Values from experiment

B4PF9 (Pnma) was studied experimentally, and its unit cell equals a = 13.89 Å, b = 10.58 Å, c = 6.08 Å, 15.9 Å³ per atom. LiFeO2 (Fm-3m) was studied experimentally, and its unit cell equals a = 4.16 Å. KCdB3O6 (C2/c, 298 K) was studied experimentally, and its unit cell equals 13.0 Å³ per atom. Cs3Sb5O14 (Pbam) was studied experimentally, and its unit cell equals a = 7.43 Å, b = 26.25 Å, c = 7.4 Å, 16.4 Å³ per atom. MgH2C2O4 (P21/c, 100 K) was studied experimentally, and its unit cell equals 15.1 Å³ per atom. C7H16F3NO3S (P-1, 173 K) was studied experimentally, and its unit cell equals a = 7.91 Å, b = 8.82 Å, c = 8.92 Å. GdScO3 (Pnma, orthorhombic perovskite, Pbnm setting) was studied experimentally, and its unit cell equals a = 5.48 Å, c = 7.93 Å. As measured, CuSe (P63/mmc, powder) is found to have a unit cell of a = 3.94 Å, c = 17.25 Å. As measured, Cs2AgBiBr6 (Fm-3m, cubic double perovskite) is found to have a unit cell of a = 11.27 Å. As measured, C17H12S (C2/c, 93 K) is found to have a unit cell of 10.1 Å³ per atom. U2Co21B6 (Fm-3m) was studied experimentally, and its unit cell equals a = 10.57 Å, 10.2 Å³ per atom. As measured, Zn2GeO4 (R-3) is found to have a unit cell of a = 14.27 Å, c = 9.58 Å, 13.4 Å³ per atom.